YFe4P12
Band gap: 0 eV

GdFeO3
Band gap: 2.21 eV